Sr₂SnO₄ is known to have a band gap of 4.6 eV.

Eg(Sr₄Ta₂O₉) = 4.81 eV.

The valence and conduction bands of Sr₂SiS₄ are separated by 4.35 eV.

Going from SrTmCuS₃ to SrEr₂S₄, the band gap rises from 2.57 eV to 3.54 eV.

K₂SrTa₂O₇ is a wide-gap material with a band gap of 3.8 eV.

Sr₃AlSb₃ (Eg = 0.7 eV) is a semiconductor.

The accepted value for the band gap of Sr₂ZnGe₂OS₆ is 3.3 eV.

SrBi₂Ta₂O₉ is characterized by a band gap of 4.0 eV.

SrPt₄Ge₁₂ is a metal (Eg = 0 eV).